The valence and conduction bands of Cs2HgGe3S8 are separated by approximately 3.27 eV. CsSmGeSe4 possesses an energy gap of 2.2 eV. Consider Cs2AgBr2I, which has an energy gap of approximately 3.53 eV. CsNi2Se2 has an energy gap of 0 eV. It is a metal. Cs2CdGe3S8 is characterized by an energy gap of 3.38 eV. The conduction band of CsGaS3 lies 2.78 eV above its valence band. Another example is CsIn0.33W1.67O6, with an energy gap of about 3.5 eV. Cs2SnS14 is a semiconductor whose energy gap is 2.44 eV. CsPbBrCl2 is characterized by an energy gap of around 2.88 eV. The energy gap in Cs2O amounts to about 2.0 eV.